| Material | Bandgap (eV) |
|---|---|
| ZnTm2S4 | 3.6 |
| LaTmS3 | 1.6 |